For Cs₂Mo₁₂Se₁₄, the band gap is zero.

Cs₂NaFeCl₆ is known to have a band gap of approximately 2.07 eV.

What is the band gap of Cs2SnCl5.6Br0.4? It is about 3.87 eV.

The conduction band of Cs₂SnCl₆ lies 3.9 eV above its valence band.

Cs3Sb1.7Bi0.3Cl9 ($E_g$ = 2.85 eV) is a semiconductor.

The band gap of Cs2Sn0.25Ti0.75Br6 is about 1.81 eV.

CsMgCl₃ is an insulator. Its band gap is 8.5 eV.

CsMgI₃ exhibits a band gap of 4.8 eV.

Cs₂Ga₂S₅'s band gap is 2.91 eV.

How wide is the band gap in Cs₂Sb₂Sn₃S₁₀? It's approximately 2.34 eV.